Band gap
- LiH3(SeO3)2: 4.9 eV
- NdMo6Se8: 0 eV
- GaS0.37Se0.63: 2.24 eV
- manganese monoselenide (MnSe): 2.5 eV
- Tl2HgGeSe4: 1.28 eV
- KAgPSe3: 2.39 eV